Bi2Pb
Band gap: 0 eV

BiPO4 (P21/c)
Band gap: 3.85 eV

Bi12SnO20
Band gap: 2.86 eV

Cs3Bi1.34Sb0.66Br9
Band gap: 2.49 eV